Table 6. Energy gap of some solids
Material	Eg (eV)
Cd0.5Ca0.5O	2.83
Ca2NiOsO6	0.33
Ca2Si	0.9
Ca3B6Rh8	0
Ca2.5Sr0.5Ti2O7	3.9
Ca	0